$E_g$(CuBS2) = 3.61 eV.

$E_g$(YMoB4) = 0.28 eV.